TiRh₃ is a metallic conductor, and has no bandgap. Ti0.9532V0.0468O2 exhibits a bandgap of 3.12 eV. Titanium(III) oxychloride is known to have a bandgap of about 1.8 eV. Consider bismuth tetratitanate (Bi₂Ti₄O₁₁), which has a bandgap of approximately 3.24 eV. Titanium monoaluminide (TiAl) is metallic, so its bandgap is 0 eV. The conduction band of ferric titanate lies 2.2 eV above its valence band.